## UIr (P21/c, for U)
Experimental results
ordered moment: 0.6 μB

## LuMn2Ge2 (I4/mmm, polycrystal, for Mn, 2 K)
Experimental results
ordered moment: 2.32 μB

## FePd (Fm-3m, for Fe)
Experimental results
ordered moment: 2.85 μB

## LaMnSi (P4/nmm, at 1.4 K, by neutron diffraction, on a polycrystal, for Mn)
Experimental results
ordered moment: 3.27 μB

## Mn2V2O7 (P-1, alpha, triclinic, for Mn, 4 K)
Experimental results
ordered moment: 5.19 μB

## LaFeO3 (Pnma, at 110 K, by neutron diffraction, on a polycrystal, for Fe)
Experimental results
ordered moment: 4.4 μB

## Mn3WO6 (R3, powder, Ni3TeO6-type, for Mn, 5 K)
Experimental results
ordered moment: 4.2 μB

## KCeS2 (R-3m, powder, delafossite, rhombohedral, for Ce, 0.072 K)
Experimental results
ordered moment: 0.32 μB

## Co2TiO4 (Fd-3m, for Co, 1.6 K)
Experimental results
ordered moment: 2.11 μB

## EuFe2As1.62P0.38 (I4/mmm, tetragonal ThCr2Si2-type, for Eu, 2 K)
Experimental results
ordered moment: 6.6 μB

## ScCrO3 (Pnma, powder, for Cr, 1.5 K)
Experimental results
ordered moment: 2.7 μB

## HoCoO3 (Pnma, powder, for Ho, 1.5 K)
Experimental results
ordered moment: 6.48 μB

## CaCrO3 (Pnma, perovskite, for Cr)
Experimental results
ordered moment: 1.2 μB

## CsMnP (P4/nmm, at 5 K, by neutron diffraction, on a powder, for Mn)
Experimental results
ordered moment: 3.55 μB

## EuFeAs2 (Imm2, powder, 112-type orthorhombic, for Fe)
Experimental results
ordered moment: 0.78 μB

## LuMnSi (Pnma, at 2 K, by neutron diffraction, for Mn)
Experimental results
ordered moment: 2.18 μB